Table 7. Energy gap of some solids
Material	$E_g$ (eV)
Y₂PdGe₃	0
Cu2.03Zn1.04Ge0.66Si0.31Se4	1.47
Eu₂MnGe₂S₆O	2.34
Zr₅Ge₃	0
ZnGa₂GeN₄	3.02
CeRu₂Ge₂	0